The conduction band of copper manganese tin selenide (Cu2MnSnSe4) lies 0.88 eV above its valence band.

Tritin tetraoxide possesses a band gap of 2.9 eV.

With a band gap of 2.55 eV, Ga4SnSe7 is a semiconductor.

Li4CdSn2S7 (E_g = 2.59 eV) is a semiconductor.

Tl4SnSe4 has a 1.5 eV band gap.

YbNiSn has no band gap: it is a metal.

Ge0.825Sn0.175 possesses a band gap of 0.38 eV.

The band gap of InTlSnS4 is 1.8 eV.

MgSn(OH)6 has a 4.09 eV band gap.

Sn (white) is a metal (E_g = 0 eV).